Measured properties

formula	unit cell (lab-measured)
Re3As7 (Im-3m)	a = 8.716 Å, 16.55 Å³ per atom
Gd2CCl (R-3m, powder)	a = 3.69 Å, c = 20.308 Å